Some typical values of the band gap are 0.48 eV for V₂PO₅, 3.44 eV for InPS₄, 3.3 eV for B₆P, 0 eV for SmFe₄P₁₂, 0.9 eV for CuGe₂P₃ and 2.57 eV for Pb₂P₂S₆.